Be5Os has a band gap of 0 eV. It is a metal. LaOs4As12 is a metallic conductor, and has no band gap. For B2LuOs, the band gap is zero. OsB2 is a metal, with no band gap.